EuFBiS2
Band-gap energy: 0 eV

Pb9As4S15
Band-gap energy: 1.6 eV

Zn4In2S7
Band-gap energy: 2.79 eV

Gd2Ti2S2O5
Band-gap energy: 1.88 eV